The energy gap of SnS1.2Se0.8 (1.71 eV) is narrower than that of La4Se3O4 (1.89 eV).